Reported measurements

As measured, GdMn6Sn6 (P6/mmm) is found to have a unit cell of a = 5.54 Å, c = 9.03 Å.